With a gap of 1.8 eV, LaGdCuO4 is a semiconductor. The accepted value for the gap of zinc iodate is 3.9 eV. Consider Ba0.5Sr0.5Nb2O6, which has a gap of 3.4 eV. How wide is the gap in strontium metaniobate? It's 4.18 eV. Sr18Ge9O5S31 is known to have a gap of 3.61 eV. Take the gap of neodymium(III) oxide (Nd2O3) to be around 4.6 eV.